Task: give the experimental result for Y2GeO5 (C2/c, powder, 300 K).
Answer: unit cell b = 6.829 Å

Q: What unit cell has been measured for RhPb2 (I4/mcm)?
A: a = 6.651 Å, c = 5.853 Å, 21.58 Å³ per atom.

Q: What unit cell has been measured for Li2TiO3 (C2/c)?
A: 8.86 Å³ per atom.

Task: give the experimental result for Cs2AgBr2I (Pnma).
Answer: unit cell a = 10.08 Å, b = 4.898 Å, c = 19.635 Å

Task: give the experimental result for C10H6F3I3NO (P-1, 120 K).
Answer: unit cell 14.51 Å³ per atom

Q: What unit cell has been measured for GaSe (P63mc)?
A: a = 3.755 Å, c = 31.99 Å, 24.41 Å³ per atom.

Task: give the experimental result for ZrSiO4 (I41/a).
Answer: unit cell a = 4.734 Å, c = 10.51 Å, 9.81 Å³ per atom

Q: What unit cell has been measured for Sr3V2O8 (R-3m, powder, trigonal R-3m, 300 K)?
A: a = 5.622 Å, c = 20.115 Å.